Experimental results

- CsPbCO3F (P-6m2): unit cell (measured) a = 5.389 Å, c = 5.107 Å
- Ca4P2O9 (P21): unit cell (measured) 13.29 Å³ per atom
- Cr3Ga4 (C2/m): unit cell (measured) 14.53 Å³ per atom
- CsMnInTe3 (C2/c, 293 K): unit cell (measured) 38.62 Å³ per atom
- CuSi2P3 (F-43m): unit cell (measured) a = 5.25 Å
- Ba3Te4O11 (P-1): unit cell (measured) 18.23 Å³ per atom
- C3H4O2N4 (P21/c, 100 K): unit cell (measured) 9.93 Å³ per atom
- PaN (Fm-3m): unit cell (measured) a = 5.05 Å
- Te2Os (Pa-3): unit cell (measured) a = 6.36 Å, 21.44 Å³ per atom
- LaMnO3 (R-3c): unit cell (measured) a = 5.501 Å, c = 13.276 Å, 11.60 Å³ per atom
- NpBi (Fm-3m): unit cell (measured) a = 6.37 Å
- KEuW2O8 (C2/c): unit cell (measured) 13.38 Å³ per atom
- C7H3ClN2O2 (P-1, 294 K): unit cell (measured) a = 7.226 Å, b = 7.761 Å, c = 7.797 Å
- Ba0.6Sr0.4TiO3 (Pm-3m): unit cell (measured) a = 3.965 Å
- VRe (Im-3m): unit cell (measured) a = 3.041 Å
- EuBr3 (Cmcm, powder): unit cell (measured) a = 4.013 Å
- VNi3 (I4/mmm): unit cell (measured) a = 3.522 Å, c = 7.184 Å, 11.14 Å³ per atom
- USnAu2 (Fm-3m): unit cell (measured) a = 6.963 Å, 21.10 Å³ per atom
- CoMnSi (Pnma, powder, orthorhombic Pnma, 300 K): unit cell (measured) a = 5.869 Å, b = 3.687 Å, c = 6.854 Å
- Dy3Ni6Si2 (Im-3m, powder): unit cell (measured) a = 8.764 Å
- IrSb2 (P21/c): unit cell (measured) a = 6.6 Å, b = 6.5 Å, c = 6.7 Å
- UAs (Fm-3m, 300 K): unit cell (measured) a = 5.779 Å
- ErSnAu (F-43m): unit cell (measured) a = 6.606 Å, 24.02 Å³ per atom
- EuSi2 (I41/amd): unit cell (measured) a = 4.304 Å, c = 13.65 Å
- YCBr (C2/m): unit cell (measured) b = 3.764 Å, c = 9.938 Å
- ZrPd2In (Fm-3m, polycrystal): unit cell (measured) a = 6.553 Å
- YCr6Ge6 (P6/mmm, powder, HfFe6Ge6-type): unit cell (measured) a = 5.169 Å, c = 8.279 Å
- Mg0.992Al1.791Fe0.218O4 (Fd-3m, 296 K): unit cell (measured) a = 8.12 Å
- Ca(Co0.75Ir0.25)1.89As2 (I4/mmm, collapsed-tetragonal ThCr2Si2 type, 300 K): unit cell (measured) a = 4.017 Å, c = 10.305 Å
- PrCoPO (P4/nmm, powder): unit cell (measured) a = 3.922 Å, c = 8.224 Å
- Li2Mo4O13 (P21, 153 K): unit cell (measured) 13.11 Å³ per atom
- GdPS0.9Se0.1 (Pnma): unit cell (measured) a = 5.435 Å, b = 5.377 Å, c = 16.766 Å